## BaTiO3 (Pm-3m, 384.3 K): Enthalpy absorbed on heating through the transition from the tetragonal ferroelectric phase to the cubic paraelectric phase (cubic minus tetragonal; peak at 384.3 K) in Ba1-xCaxTiO3 with x = 0.25 of the Ba replaced by Ca; not a mixing enthalpy
Measured results
value: 0.26 J/g